Ta2Re3
Band gap: 0 eV

RuSiTa
Band gap: 0 eV

K4Ce2Ta10O30
Band gap: 2.3 eV

PbTa4O11
Band gap: 3.8 eV

YTaN2O
Band gap: 2.1 eV

Cd2Ta2O7
Band gap: 3.35 eV

Ta2Al
Band gap: 0 eV

LaTa3O9
Band gap: 3.87 eV

Ba2ScTaO6
Band gap: 4.66 eV

Ta2AlC
Band gap: 0 eV